Laboratory data

Experiments find that CdTe (F-43m, with the assignment to this vacancy being the paper's, on an electron-irradiated sample, for Cd) has a positron lifetime in a vacancy of 325 ps.